Strontium bismuth niobium oxide (Eg = 3.43 eV) is a wide-gap material.

Another example is zinc metatitanate, with a band gap of around 3.1 eV.

Bismuth tantalate's band gap is around 2.7 eV.

Europium(II) oxide (EuO) has a 1.12 eV band gap.

It takes 4.18 eV to lift an electron across the band gap of ScV0.2P0.8O4.

Cesium iodate (CsIO₃) exhibits a band gap of 4.2 eV.

The conduction band of calcium diphosphate (Ca₂P₂O₇) lies around 8.3 eV above its valence band.

It takes 3.76 eV to lift an electron across the band gap of Sr2Ni0.8Zn0.2TeO6.

For Sb₄Cl₂O₅, Eg = 3.4 eV.

Eg(Na₂La₂Ti₃O₁₀) = 3.5 eV.